Values from experiment

| formula | value [1e-6 1/bar], experimental |
|---|---|
| YSnPd2 (Fm-3m, polycrystal): Fractional rate at which the superconducting transition temperature of YPd2Sn falls under hydrostatic pressure, -dlnTc/dP (positive means Tc decreases), from a linear fit up to about 20 kbar; Tc is 4.92 K at ambient pressure; uncertainty 0.43e-6 per bar | 4.61 |
| Tl (P63/mmc, film): Relative pressure shift d(ln omega)/dP of the transverse phonon peak of Tl at 3.99 meV, under hydrostatic pressure up to 9 kbar at liquid-helium temperature; positive means the phonon stiffens on compression (uncertainty 0.5) | 5.21 |